Table 6. Band gap of some solids
Material	Eg (eV)
RbZnAgS2	2.05
Zn2Te3O8	3.75
Ba2ZnTeO6	3.52
LiZnN	1.98
BaZn(SeO3)2	3.8
CsZnErTe3	2.12
Os2Zr	0
ZrO2	5.8
Fe0.17ZrSe2	0.43
GeIrZr	0